CaPd2Bi2 is a metal, with no forbidden gap.

Consider GdPdBi, which has a forbidden gap of 0.08 eV.

PdSi has a forbidden gap of 0 eV. It is a metal.

Pd2HfAl is a metal (Eg = 0 eV).